Table 6. Bandgap of some solids
Material	Eg (eV)
Tl2CdGeSe4	1.71
LaCoGe3	0
Cu1.97Zn0.98Ge0.09Si0.93Se4	2.04
UCu2Ge2	0